CuGa0.3Al0.7O2
Band-gap energy: 2.1 eV

GaSe0.7Te0.3
Band-gap energy: 1.79 eV